FeCo (Pm-3m, polycrystal, 300 K): Induced 5d orbital moment on each Os impurity atom in Permendur (Fe49Co49V2) doped with 3% Os, at 300 K and 6 T; negative means antiparallel to the Os spin moment and to the host's magnetisation by measurement -> value -0.045 muB per Os atom